CeNi₂ is a metallic conductor, and has no forbidden gap.

BiNi is a metal (E_g = 0 eV).

For RbNi₂Se₂, the forbidden gap is zero.

Li0.016Ni0.984O has a forbidden gap of about 3.85 eV.

Ba₂NiWO₆ is a wide-gap material with a forbidden gap of 3.2 eV.

The forbidden gap of Ni₃N is 0 eV, as it is metallic.

NiZr₂ is a metal (E_g = 0 eV).

The accepted value for the forbidden gap of Mg₂NiH₄ is about 1.68 eV.

For NiGa₂S₄, the forbidden gap is 1.5 eV.

LuNi₄P₂ is a metal (E_g = 0 eV).